{"formula": "Sr2RuO4 (I4/mmm, tetragonal layered perovskite, 4 K): uniaxial stress along [100] at the Lifshitz transition (negative = compression), Sample 1, independent force calibration", "source": "experimental", "value [GPa]": -0.6}
{"formula": "GeO2 (P42/mnm): Pressure at which rutile GeO2 transforms on compression to the CaCl2-type (Pnnm) phase, a second-order ferroelastic transition", "source": "experimental", "value [GPa]": 26.7}
{"formula": "VO2 (P21/c, powder, monoclinic M1, 300 K): M1 to M1' (isostructural, second order)", "source": "experimental", "value [GPa]": 13}
{"formula": "Ce2RhSi3 (P63/mmc, powder, AlB2-derived hexagonal): antiferromagnetic to nonmagnetic crossover (quantum critical point), approximate", "source": "experimental", "value [GPa]": 4}
{"formula": "CaF2 (Fm-3m, powder): Zero-pressure bulk modulus of CaF2 in the cotunnite (Pnma) structure, from a Birch-Murnaghan fit to high-pressure volumes with K0' fixed at 4.7; that of the fluorite structure is 82 GPa", "source": "experimental", "value [GPa]": 74}
{"formula": "Ca3Ti2O7 (Cmc21, powder): Upper bound on the onset pressure of the first-order transition from polar A21am (Cmc21) to non-polar Acaa (Ccce) on compression: the first measured pressure at which a phase assigned as Acaa is seen, coexisting with A21am (absent at the previous point, 30.65 GPa)", "source": "experimental", "value [GPa]": 38.48}
{"formula": "PtS2 (P-3m1): Pressure at which bulk PtS2 turns from semiconductor to metal on compression, with no change of structure (lower end of the reported range, 5.6 to 6 GPa)", "source": "experimental", "value [GPa]": 5.6}
{"formula": "LaAg (Pm-3m): Pressure above which cubic CsCl-type LaAg is seen by X-ray diffraction to transform martensitically on compression, to a phase indexed as orthorhombic", "source": "experimental", "value [GPa]": 3.4}